| composition | highest zone-centre phonon [cm⁻¹], measured |
|---|---|
| MgGeO3 (C2/c, powder) | 859 |
| Fe2.59Ti0.41O4 (Fd-3m) | 669 |